| Compound | Band gap (eV) |
|---|---|
| OsNb | 0 |
| Nb₅Si₃ | 0 |
| Cu3NbS3.4Se0.6 | 2.44 |
| CrNbO₄ | 2.39 |
| Na0.5Bi2.5Nb2O9 | 3.46 |
| CaNbO₂N | 2.0 |
| CsNbWO₆ | 3.5 |
| Bi₂GaNbO₇ | 2.75 |
| Nb₄AlC₃ | 0 |
| NdSF | 2.6 |